Bi12O15Cl6 is a semiconductor. Its band gap is 2.54 eV. Ag5P(S2Cl)2's band gap is 2.71 eV. Cesium lithium yttrium chloride is characterized by a band gap of approximately 7.5 eV. Cesium nickel trichloride is a wide-gap material. Its band gap is 3.51 eV.